With a forbidden gap of 2.11 eV, Cu0.735Ga0.71Ge0.285S2 is a semiconductor. Sr2CoGe2S6O is known to have a forbidden gap of 2.77 eV.